Ba2As2Se5 is a semiconductor. Its bandgap is about 1.45 eV. BaY2NiO5 is a semiconductor whose bandgap is around 2.3 eV. Consider BaCuTeF, which has a bandgap of approximately 2.3 eV. Ba2Mg(BO2)6 is characterized by a bandgap of 6.97 eV.